The band gap is 1.85 eV for AgAlSnSe4, 2.11 eV for EuAgSeF, 2.2 eV for Ag2BaSiS4, 2.63 eV for AgHgPS4, 2.8 eV for silver gallium germanium sulfide (AgGaGeS4), 1.64 eV for caesium silver antimony bromide, 0.6 eV for AgBi3S5, 3.2 eV for silver chloride (AgCl), 2.0 eV for Eu3Ag2Ge2Se8 and 0 eV for disilver monofluoride (Ag2F).